Measured properties

formula	unit cell (measured)
Ba2La2Mn4O11 (Cmmm, powder)	a = 8.19 Å, b = 15.47 Å, c = 3.86 Å
BaMg2Si2 (I4/mmm)	a = 4.65 Å, c = 11.09 Å, 24.0 Å³ per atom
Al0.95Fe0.05 (Fm-3m)	a = 4.03 Å
C3HCl2 (P21/c, 270 K)	16.3 Å³ per atom
CsCa0.98Tm0.02Cl1.5Br1.5 (Pm-3m)	a = 5.55 Å
Cu2ZnSnSe4 (I-4, polycrystal)	a = 5.69 Å
TiH8C4NO10 (P6422, 298 K)	a = 8.95 Å, c = 10.9 Å, 10.5 Å³ per atom
C3H3N2S (C2/c, 298 K)	10.5 Å³ per atom
GdHSe2O8 (Pbca)	a = 9.2 Å, b = 13.52 Å, c = 10.04 Å, 13.0 Å³ per atom
Lu2RuIn (P4/mmm, polycrystal)	a = 3.42 Å, c = 7.41 Å
Sr2ErRuO6 (P21/c)	13.5 Å³ per atom
AgAlSe2 (I-42d, powder)	c = 10.83 Å
CePt5 (P6/mmm)	a = 5.37 Å, c = 4.38 Å
La0.97Bi0.03Co1.91As2 (I4/mmm, doped, ThCr2Si2 type, 293 K)	a = 4.05 Å, c = 10.5 Å
Zr0.75Cd0.25O2 (P42/nmc, nanostructure, 295 K)	a = 3.62 Å, c = 5.15 Å
Ca2AgSi3 (Fmmm)	a = 8.31 Å, b = 14.39 Å, c = 8.65 Å
Cu2ZrS3 (R3, 3-layer polytype)	a = 6.47 Å, c = 18.24 Å
BaEr2CoO5 (Immm)	a = 3.73 Å, b = 5.77 Å, c = 11.42 Å
Cs3Ta2AsS11 (P21/c, 100 K)	27.9 Å³ per atom
UTe3Pb2O11 (P21/c)	15.9 Å³ per atom
Ca2Sb2S5 (P21/c)	25.3 Å³ per atom
C6H9Cl3N3Nb (P-1, 297 K)	14.3 Å³ per atom
DyAsRuO (P4/nmm, 295 K)	a = 4.02 Å, c = 8.03 Å, 16.2 Å³ per atom
NaLiV2O6 (C2/c)	a = 10.19 Å, b = 9.07 Å, c = 5.84 Å
Mn3CoN0.74 (Pm-3m, 295 K)	a = 3.87 Å
TbScGe (I4/mmm, powder)	a = 4.24 Å, c = 15.41 Å
LaSiNO2 (P63/mcm)	a = 7.31 Å, c = 9.55 Å, 14.7 Å³ per atom
CaRh2 (Fd-3m, powder)	a = 7.53 Å
V2FeO4 (Fd-3m)	a = 8.45 Å, 10.8 Å³ per atom
BaCu2GeS4 (P3121, 296 K)	c = 15.52 Å
CaMgSi2O6 (C2/c, 297 K)	11.0 Å³ per atom
ZrBi (Cmcm, 293 K)	a = 3.86 Å, b = 10.77 Å, c = 14.32 Å, 24.8 Å³ per atom